HoBi has no forbidden gap: it is a metal. The conduction band of Cu3HoS3 lies around 1.65 eV above its valence band. What is the forbidden gap of Cd2Hg2Br2S2? It is around 2.41 eV. Going from In1.2Ga0.8HgSe4 to Hg2Nb2O7, the forbidden gap rises from 1.79 eV to 1.8 eV. For KHg, the forbidden gap is zero. CaHg5 has no forbidden gap: it is a metal. The conduction band of Cd0.245Hg0.755Te lies about 0.14 eV above its valence band. It takes 0.14 eV to lift an electron across the forbidden gap of KHgAs. The forbidden gap of HgSn is 0 eV, as it is metallic.